$E_g$(CsGaSnS4) = 3.02 eV.

$E_g$(SrCuSF) = 3.1 eV.